For bismuth tetroxide, E_g = 2.0 eV. Going from La2MnNiO6 to disilver tungstate, the energy gap rises from 1.4 eV to 3.21 eV. E_g(samarium(III) oxide) = 5.0 eV. E_g(barium metastannate) = 3.1 eV. Tungsten trioxide is known to have an energy gap of approximately 2.7 eV.